E_g(K3Ta3B2O12) = 4.0 eV. K2Fe4O7's energy gap is about 1.44 eV. The conduction band of K2Ag2SnS4 lies about 2.66 eV above its valence band. KBiO3 is a semiconductor. Its energy gap is 2.04 eV. KSrCO3F possesses an energy gap of 6.36 eV. For KFe2As2, the energy gap is zero. KVO3 (E_g = 3.1 eV) is a wide-gap material. What is the energy gap of KC3? It has none, as it is a metal. K2HC3N3O3 is a wide-gap material with an energy gap of about 4.94 eV. KCu3S2 is characterized by an energy gap of 1.46 eV.